Another example is cobalt diarsenide, with a band gap of about 0.35 eV. OsAs2 exhibits a band gap of 0.9 eV. K7NbAs4 exhibits a band gap of about 1.8 eV. For K2Cr3As3, the band gap is zero. What is the band gap of MnAs3H4S6N? It is 2.08 eV. The valence and conduction bands of BaZn2As2 are separated by 0.23 eV.